Pd₁₆S₇
Band gap: 0 eV

LuPd₃
Band gap: 0 eV

BiPdSe
Band gap: 0 eV

Pd₂HfIn
Band gap: 0 eV